Band gap
- osmium diphosphide: 1.2 eV
- OsZrP: 0 eV
- SrOs4As12: 0 eV
- Os2Zr: 0 eV
- Os2Sc: 0 eV
- cadmium osmate: 0.08 eV